SnS1.76Se0.24 possesses a band gap of approximately 1.95 eV.

Copper disulfide (CuS2) has no band gap: it is a metal.